Values from experiment

formula, source, Néel temperature [K]
"FeGe (P6/mmm, by neutron diffraction, on a single crystal)", experimental, 410.3
"CeMnGe (P4/nmm, roughly, of the Mn moments, by neutron diffraction, on a powder, for Mn)", experimental, 410
"GdMn2Si2 (I4/mmm, of the Mn moments, for Mn)", experimental, 465
"La2CuO4 (Cmce, by neutron scattering, on an annealed single crystal)", experimental, 325
"ClMnS2Sb (Pnma, by heat capacity)", experimental, 35
"LuMnO3 (P63cm, by magnetic susceptibility, on a polycrystal)", experimental, 90
Ge2MgSm2 (P4/mbm), experimental, 13
Pd4Yb3 (R-3), experimental, 3